Band gap
- holmium manganite (HoMnO3): 1.35 eV
- holmium(III) sulfide (Ho2S3): 2.58 eV
- holmium niobate (HoNbO4): 4.93 eV
- Ho3GaS6: 3.03 eV
- scandium iodate: 4.52 eV
- AgBr0.75I0.25: 2.45 eV